What is the band gap of Cs2Sn0.5Ti0.5Br6? It is around 1.82 eV.

The band gap of TiBe2 is 0 eV, as it is metallic.

What is the band gap of Ti5Ge3? It has none, as it is a metal.

It takes 2.19 eV to lift an electron across the band gap of Rb2TiCu2S4.

PRuTi is a metallic conductor, and has no band gap.

The band gap of Re24Ti5 is 0 eV, as it is metallic.

Ti3AlC2 is metallic, so its band gap is 0 eV.

The valence and conduction bands of Cs2TiI6 are separated by 1.02 eV.

The band gap of BaTi(PO4)2 is 3.8 eV.

The conduction band of Ca0.98Mg0.02TiO3 lies 3.44 eV above its valence band.